Experimental results

[measured] CaTeO3 (P43, 295 K): unit cell = a = 12.107 Å, c = 11.091 Å, 16.26 Å³ per atom
[measured] Nb3Pt (Pm-3n, 300 K): unit cell = a = 5.165 Å
[measured] Nd2AlNO3 (I4mm, powder, 295 K): unit cell = a = 3.703 Å, c = 12.545 Å
[measured] K3NaMnCl6 (R-3c): unit cell = a = 12.097 Å, c = 13.956 Å, 26.80 Å³ per atom
[measured] LuB2C2 (P4/mbm, powder): unit cell = c = 3.453 Å
[measured] LaP2H2CO6 (C2/m, 296 K): unit cell = 12.46 Å³ per atom
[measured] SiHg4Se6 (Cc): unit cell = 25.87 Å³ per atom
[measured] Hf6CoSb2 (P-62m, polycrystal): unit cell = a = 7.668 Å, c = 3.615 Å